Lutetium phosphate (LuPO₄) possesses a band gap of 8.27 eV.

Eg(Cd(LuS₂)₂) = 2.5 eV.